Laboratory data

- CsBe2BO3F2 (R32, at 400 nm): birefringence (measured) 0.064
- CdTeMoO6 (P-421m, at 1546.7 nm, optically negative): birefringence (measured) 0.22